How wide is the energy gap in MnZnTe2? It's 2.0 eV.

Mn5Si3 is a metal (Eg = 0 eV).

MnPt is a metal, with no energy gap.

The accepted value for the energy gap of MnGeN2 is around 2.5 eV.